InSe (R3m): Energy of the acceptor level in Hg-doped p-type InSe (0.02 to 0.1 at% Hg), measured upward from the valence band top (positive = inside the gap) by measurement -> value 0.07 eV
SiC (R3m, 15-layer polytype): Excitonic gap of wurtzite 2H-SiC (P63mc), against 2.9863 eV for rhombohedral 15R-SiC (R3m) from a separate study in the same compilation: the gap is about 0.34 eV wider in wurtzite. The value is the 2H gap itself, not the difference by measurement -> value 3.33 eV
TiS3 (P21/m): Decrease in the Kelvin-probe work function (which the authors call electron affinity) when 8% of the S in TiS3 is replaced by Se, from 4.75 eV in TiS3 to 4.56 eV in TiS2.76Se0.24; positive means lower in the alloy. Measured on exfoliated flakes about 25 nm thick whose surfaces are not stated to be vacuum-clean by measurement -> value 0.19 eV
GaN (P63mc, film): Depth of the N interstitial (0/-) acceptor level below the conduction-band minimum (positive = below the edge), as the DLTS activation energy of electron trap EE2, whose main component the authors assign to the N interstitial; dilute defects made by electron irradiation that displaces only N atoms by measurement -> value 0.98 eV